Table 6. Energy gap of some solids
Material	$E_g$ (eV)
CsGaSe3	2.17
CsPbBr2.7Cl0.3	2.36